Band gap
- Zn0.4Mg0.6WO4: 4.76 eV
- LiNb0.55Ta0.45O3: 3.97 eV
- Dy₄Ti(SeO)₄: 0.31 eV
- RbSc(SeO₃)₂: 4.9 eV
- chromium(VI) oxide: 2.0 eV
- lithium niobate: 4.0 eV